The band gap of ErB4Rh4 is 0 eV, as it is metallic.

KBe2BO3F2 has a 8.43 eV band gap.